The band gap of nickel monoboride (NiB) is 0 eV, as it is metallic.

InNi3 is a metal ($E_g$ = 0 eV).

TaNi2Al is metallic, so its band gap is 0 eV.

How wide is the band gap in nickel phosphorus triselenide? It's 1.2 eV.

What is the band gap of NiTa3S6? It has none, as it is a metal.

RbNi2Se2 is a metallic conductor, and has no band gap.